diyttrium trichloride (Y₂Cl₃)
Band-gap energy: 1.14 eV

Ba₂YGaTe₅
Band-gap energy: 1.08 eV

CsYSiS₄
Band-gap energy: 3.8 eV

YCrB₄
Band-gap energy: 0.2 eV

Rh₃Y
Band-gap energy: 0 eV

Rh₃Y₇
Band-gap energy: 0 eV